| Compound | $E_g$ (eV) |
|---|---|
| WB₂ | 0 |
| LiLaMgWO₆ | 3.7 |
| RbWTaO₆ | 3.8 |
| As₃W₂ | 0 |